Reported measurements

| compound | elastic constant C12 [GPa], measured |
|---|---|
| FeCoNi (Fm-3m) | 159 |
| UPt3 (P63/mmc) | 144 |
| K2PtBr6 (Fm-3m) | 12 |
| InPS4 (I-4) | 8.9 |
| LiF (Fm-3m) | 44.3 |
| NbN (Fm-3m, 295 K) | 134 |